Rb2TiCu2S4 has a wider band gap (2.19 eV) than CuSe3Br (2.0 eV).